For LuH₂, the bandgap is zero.

LuAu is metallic, so its bandgap is 0 eV.

The accepted value for the bandgap of Lu₂O₃ is 5.5 eV.

Ge₁₀Ir₄Lu₅ is a metal, with no bandgap.